| Compound | Band gap (eV) |
|---|---|
| PbSnF₄ | 3.5 |
| Sn₂S₃ | 1.1 |
| Ag₂BaSnS₄ | 1.88 |
| K₃AgSn₃Se₈ | 1.8 |
| Ag₃Sn | 0 |
| Tl₄Sn₅S₁₂ | 1.51 |